Reported measurements

Researchers measured NdRhGe (Pnma, of the Nd moments, with collinear moments, at low temperature, for Nd) and found that its magnetic order is antiferromagnetic. When HgCr2O4 (Fd-3m, in an orthorhombically distorted phase, by neutron diffraction, on a polycrystal, at low temperature) is measured, the magnetic order is antiferromagnetic. Researchers measured LaVO3 (P21/c, low-temperature monoclinic perovskite P21/b11) and found that its magnetic order is antiferromagnetic. When GdCo9Si4 (I4/mcm, by magnetisation and heat capacity, at low temperature) is measured, the magnetic order is ferrimagnetic. Researchers measured CaCuGe2O6 (P21/c, with a spin-singlet ground state, down to 4.2 K, by magnetic susceptibility) and found that its magnetic order is none. Researchers measured PrAlGe (I41md, tetragonal noncentrosymmetric I41md) and found that its magnetic order is ferromagnetic. When Y(MnSi)2 (I4/mmm, with ferromagnetic layers coupled antiferromagnetically) is measured, the magnetic order is antiferromagnetic. Researchers measured YCr6Ge6 (P6/mmm, down to 0.4 K, from the heat capacity, on a single crystal) and found that its magnetic order is none. When HoSb (Fm-3m, rock salt) is measured, the magnetic order is antiferromagnetic. When Mn0.85Zn0.15WO4 (P2/c, wolframite, monoclinic P2/c, 1.5 K) is measured, the magnetic order is antiferromagnetic. When CoErSi2 (Cmcm, of the Er moments, by magnetic measurements, for Er) is measured, the magnetic order is antiferromagnetic. Researchers measured Y4FeGa12 (Im-3m, weak and itinerant, on flux-grown crystals, at low temperature) and found that its magnetic order is ferromagnetic. When Co3(SeO3)3H2O (P-1, powder, triclinic selenite hydrate, 2 K) is measured, the magnetic order is antiferromagnetic. Researchers measured LaCrSb3 (Pbcm, canted, with 36° between neighbouring spins, at 10 K, by neutron diffraction, on a single crystal) and found that its magnetic order is ferromagnetic. Researchers measured EuNi2P2 (I4/mmm, down to 0.08 K, from the heat capacity) and found that its magnetic order is none. Researchers measured CeNiSnH (Pna21, of the Ce moments, by neutron diffraction, at low temperature, for Ce) and found that its magnetic order is antiferromagnetic.